Q: What Sommerfeld coefficient has been measured for RbOs2O6 (Fd-3m, below 10 K, by heat-relaxation calorimetry, on 21 small single crystals)?
A: 44.73 mJ/(mol K²).

Task: give the experimental result for UAl3 (Pm-3m).
Answer: Sommerfeld coefficient 43 mJ/(mol K²)

Q: What Sommerfeld coefficient has been measured for CeIn2Ni9 (P4/mbm, from the heat capacity, on a polycrystal)?
A: 72 mJ/(mol K²).

Q: What Sommerfeld coefficient has been measured for LaCo9Si4 (I4/mcm, roughly, from the heat capacity, on a polycrystal)?
A: 200 mJ/(mol K²).

Q: What Sommerfeld coefficient has been measured for CeAl4Ni (Cmcm, extrapolated to 0 K, from the heat capacity, on a single crystal)?
A: 175 mJ/(mol K²).

Q: What Sommerfeld coefficient has been measured for CeSb2 (Cmce, roughly)?
A: 50 mJ/(mol K²).

Task: give the experimental result for CeRu4Sb12 (Im-3, roughly).
Answer: Sommerfeld coefficient 80 mJ/(mol K²)

Q: What Sommerfeld coefficient has been measured for BaPd2As2 (P4/mmm, from 0.45 to 5 K, from the heat capacity, on a single crystal)?
A: 4.79 mJ/(mol K²).

Task: give the experimental result for Au (Fm-3m, from the low-temperature heat capacity).
Answer: Sommerfeld coefficient 0.69 mJ/(mol K²)

Q: What Sommerfeld coefficient has been measured for Al (Fm-3m, from the low-temperature heat capacity)?
A: 1.35 mJ/(mol K²).

Task: give the experimental result for La7Ni3 (P63mc).
Answer: Sommerfeld coefficient 44 mJ/(mol K²)

Q: What Sommerfeld coefficient has been measured for UAu2Si2 (I4/mmm, roughly, in the magnetically ordered state, from the heat capacity, on a single crystal)?
A: 180 mJ/(mol K²).